CsZnErTe3 is characterized by a gap of about 2.12 eV. DyOBr is an insulator with a gap of around 5.41 eV. The gap in MgDy2S4 amounts to approximately 2.38 eV. CsCdDySe3 is known to have a gap of 2.57 eV.